- SmHO (Fm-3m): unit cell (experimental) a = 5.47 Å
- C10H16O10Zn (P-1, 293 K): unit cell (experimental) 9.01 Å³ per atom
- CoPH8C3N3O7 (P21/c, 293 K): unit cell (experimental) 10.64 Å³ per atom
- Ag2Se (P2221): unit cell (experimental) a = 7.05 Å, b = 7.85 Å, c = 4.33 Å, 19.97 Å³ per atom
- Nb0.556Ni0.444 (R-3m): unit cell (experimental) c = 27.1 Å
- TaH16C6N2Cl4 (Pna21, 104 K): unit cell (experimental) a = 14.503 Å, b = 7.484 Å, c = 11.782 Å, 11.02 Å³ per atom
- Na2GeH16Se3O8 (P21/c): unit cell (experimental) 11.86 Å³ per atom
- Sc0.98Y0.02PO4 (I41/amd): unit cell (experimental) a = 6.589 Å, c = 5.806 Å
- AgAsPbS3 (P21/c): unit cell (experimental) 22.90 Å³ per atom
- Zn0.96Cu0.03Pb0.01CO3 (R-3c): unit cell (experimental) a = 4.658 Å, c = 15.076 Å
- Sr5Al2F16 (Ccce): unit cell (experimental) a = 7.449 Å, b = 12.471 Å, c = 14.141 Å, 14.28 Å³ per atom
- DyP3C3NClO13 (Cc, 298 K): unit cell (experimental) 17.15 Å³ per atom